For Zn0.76Ga0.24N0.24O0.76, E_g = 2.83 eV.

CaGaSi is a metal, with no bandgap.

For vanadium-gallium (V3Ga), the bandgap is zero.

Take the bandgap of Sr2GaSbO6 to be 3.83 eV.

With a bandgap of about 1.99 eV, In0.4Ga1.6HgSe4 is a semiconductor.

UPtGa has no bandgap: it is a metal.